CuTaO3 (Eg = 2.23 eV) is a semiconductor. LaTa3O9 has a gap of approximately 3.87 eV. For TaGe0.5Si1.5, the gap is zero. Another example is Ba3Ta2Se9, with a gap of approximately 1.6 eV. The gap of Ta2Al is 0 eV, as it is metallic. Ta is metallic, so its gap is 0 eV.